Some typical values of the band gap are 4.28 eV for Nd₂SO₂, 1.82 eV for TiSnO₃, 1.7 eV for bismuth cobaltite, 2.67 eV for PbFe0.5Nb0.5O3, 0.4 eV for BiCuTeO, 2.24 eV for vanadium pentoxide, 2.05 eV for Bi₂CrO₆, 3.6 eV for lanthanum(III) molybdate (La₂Mo₃O₁₂), 1.94 eV for Er₂Ti₂S₂O₅ and 3.0 eV for molybdenum trioxide (MoO₃).